Values from experiment

Task: give the experimental result for Nd3Fe3Sb7 (P63/m, 293 K).
Answer: unit cell a = 13.18 Å, c = 4.184 Å